La4Sb3
Forbidden gap: 0 eV

USbTe
Forbidden gap: 0 eV

InSb
Forbidden gap: 0.17 eV

HoNiSb
Forbidden gap: 0.15 eV